For CeSn3, the band gap is zero.

CeBe13 is a metal (E_g = 0 eV).

CeRh3C is metallic, so its band gap is 0 eV.

Another example is CeV2BiO8, with a band gap of about 1.69 eV.

For CeNiIn4, the band gap is zero.

Cerium antimonide is a metallic conductor, and has no band gap.

CeTiGe is a metal, with no band gap.

For CeAuSb2, the band gap is zero.

The band gap of CeRuSiH is 0 eV, as it is metallic.

Consider CaCe2S4, which has a band gap of 2.15 eV.